How wide is the band gap in Rb₂InP₂S₇? It's about 3.23 eV. It takes around 0.9 eV to lift an electron across the band gap of Rb₄CuSb₂Cl₁₂. The band gap in RbCdCO₃F amounts to approximately 5.35 eV. Rb₂Sn₂S₈ has a 2.16 eV band gap. RbSmGeSe₄ is a semiconductor whose band gap is approximately 2.2 eV. Rubidium hexabromotellurate has a 2.19 eV band gap. It takes 2.6 eV to lift an electron across the band gap of K₃Rb₃Zn₄Sn₃Se₁₃. Rubidium hydride (RbH) is characterized by a band gap of about 4.91 eV. The conduction band of Rb2SnBr5.5I0.5 lies around 2.29 eV above its valence band. Consider Rb₂LiVO₄, which has a band gap of about 3.8 eV.